Ytterbium(II) sulfide is known to have a band gap of 1.0 eV.

The conduction band of ytterbium vanadate (YbVO4) lies about 3.79 eV above its valence band.

YbCuAl is a metallic conductor, and has no band gap.

The band gap of ytterbium ferrite is 2.1 eV.